| Crystal | Band gap (eV) |
|---|---|
| AgInGeSe₄ | 1.58 |
| GeS0.79Se0.21 | 1.49 |